With a forbidden gap of 0.05 eV, UFe4P12 is a narrow-gap material.

LiMgP is characterized by a forbidden gap of 2.43 eV.

The accepted value for the forbidden gap of As0.41P0.59 is 0.19 eV.

Th3P4 has a 0.43 eV forbidden gap.

With a forbidden gap of 3.0 eV, Rb4GeP4S12 is a semiconductor.

For Cs5P5Se12, the forbidden gap is 2.17 eV.